With a bandgap of 2.28 eV, CsBiGeS4 is a semiconductor. Cu3GdS3 is a semiconductor whose bandgap is around 1.62 eV. Ag1.5Cu1.5PS4 has a 2.37 eV bandgap. CuSm3GeS7 and Sr2ScO3CuS have bandgaps of 2.29 and 3.17 eV, respectively. What is the bandgap of CuBiSCl2? It is approximately 1.44 eV.